The conduction band of RbAu(IO₃)₄ lies 2.5 eV above its valence band. AuSe possesses an energy gap of around 0.6 eV. La₂Au₃Sn₆ has no energy gap: it is a metal. AuSn is a metallic conductor, and has no energy gap. As₂Se₃ exhibits an energy gap of approximately 2.1 eV. As possesses an energy gap of around 0.3 eV. CrAsRh has an energy gap of 0 eV. It is a metal. KCo₂As₂ has no energy gap: it is a metal. NbAs₂ is metallic, so its energy gap is 0 eV. SrCu₂As₂ has no energy gap: it is a metal.